What is the band gap of LiMo₆S₈? It has none, as it is a metal.

LiNb0.55Ta0.45O3 is a wide-gap material. Its band gap is about 3.97 eV.